E_g(OsAsS) = 1.3 eV. What is the bandgap of Mo3Os? It has none, as it is a metal. Ca2NiOsO6 possesses a bandgap of 0.33 eV. BaOs4Sb12 is a metal, with no bandgap.